Reported measurements

Researchers measured Cu0.604Ni0.593Sn (P63/mmc, 298 K) and found that its formation enthalpy is -39.98 kJ/mol.

Researchers measured LiH2NO3 (P21/c, 298.15 K) and found that its formation enthalpy is -676.1 kJ/mol.

Researchers measured Cs2NaUCl6 (Fm-3m, 298.15 K) and found that its formation enthalpy is -2200 kJ/mol.

Researchers measured AlP (F-43m, 298 K) and found that its formation enthalpy is -160 kJ/mol.

When USi (Pnma, orthorhombic FeB-type) is measured, the formation enthalpy is -83.65 kJ/mol.

Researchers measured Cs2Mo3O10 (C2/c, powder, monoclinic, 298.15 K) and found that its formation enthalpy is -3077 kJ/mol.

When ThN (Fm-3m, 298.15 K) is measured, the formation enthalpy is -391.2 kJ/mol.

Researchers measured Na2S2 (P63/mmc, powder, 298.15 K) and found that its formation enthalpy is -398 kJ/mol.

When Bi8Se9 (R-3m, powder, 298 K) is measured, the formation enthalpy is -500 kJ/mol.

When Ti2Ag (I4/mmm, powder) is measured, the formation enthalpy is -6.901 kJ/mol.

Researchers measured CsO2 (I4/mmm, 298.15 K) and found that its formation enthalpy is -286.2 kJ/mol.

Researchers measured GdRu2 (P63/mmc, powder) and found that its formation enthalpy is -65.1 kJ/mol.